YbMnO3 is a semiconductor whose gap is around 1.35 eV. Ni3Mn is metallic, so its gap is 0 eV. Mn(SbO2)2 is a semiconductor. Its gap is 2.65 eV. Consider BaMnSnS4, which has a gap of about 1.9 eV. ZnMn2O4 is known to have a gap of around 1.7 eV. MnGa2S4 is a wide-gap material with a gap of 3.47 eV. MnPt is a metal (Eg = 0 eV). Consider MnPSe3, which has a gap of 2.27 eV. Mn4Si7 is known to have a gap of 0.6 eV. What is the gap of Ti4MnBi2? It has none, as it is a metal.